ZnSe0.5Te0.5 possesses a gap of 2.3 eV.

E_g(RbCuTeS3) = 1.95 eV.

Going from Bi2Te1.6S1.4 to antimony tritelluride (Sb2Te3), the gap rises from 0.2 eV to 0.3 eV.